- GaTe (P63/mmc, film, 6 layers): Largest tested thickness at which hexagonal GaTe stays hexagonal after a 30 min anneal at 550 °C (a lower bound on the critical thickness): films of 4 and 6 layers stay hexagonal, while films of 12 and 18 layers turn monoclinic: value (measured) 6 layers